Cs2CdGe3Se8
Bandgap: 2.49 eV

K2Au4CdS4
Bandgap: 2.79 eV

Ba2CdTeO6
Bandgap: 3.3 eV

cadmium fluoride
Bandgap: 8.0 eV